The bandgap in Ba3In2O5Cu2S0.5Se1.5 amounts to 1.44 eV. Ba has a bandgap of 0 eV. It is a metal.